NaAlSi is a metal, with no gap. The gap of URhSi is 0 eV, as it is metallic. What is the gap of ZnSiP₂? It is about 2.1 eV. How wide is the gap in Zn₂SiO₄? It's 5.4 eV.